The band gap is 2.05 eV for zirconium vanadate, 0 eV for zirconium dialuminide (ZrAl2), 6.5 eV for zirconium(IV) silicate (ZrSiO4), 0 eV for Ti0.75Zr0.25, 2.27 eV for bismuth zirconate (Bi2Zr2O7), 0.07 eV for zirconium pentatelluride (ZrTe5), 0 eV for Zr2Fe, 0 eV for W2Zr, 1.65 eV for Zr0.8Ti0.2S3 and 0 eV for ZrV2.